ScCu
Band gap: 0 eV

Sc₆NiTe₂
Band gap: 0 eV

LaFS0.81Se0.19
Band gap: 2.53 eV

CuInSe₂
Band gap: 1.02 eV